Table 2. Band gap of some solids
Material	Eg (eV)
AgNbO3	2.8
ScNb(PbO3)2	3.2
NbS2	0
EuNbO4	4.73
Nb2O5	3.4
Nb5Sb4	0
NbAgSe2O7	3.12
NbN0.8	0
BaNbO2N	1.7
NbAs	0